barium silicide (BaSi2)
Bandgap: 1.3 eV

Ba2ThCu2S5
Bandgap: 1.86 eV

barium monoaluminate
Bandgap: 5.8 eV

K2BaP2S6
Bandgap: 4.1 eV

BaBrI
Bandgap: 5.58 eV

Ba2B5O9Cl
Bandgap: 6.56 eV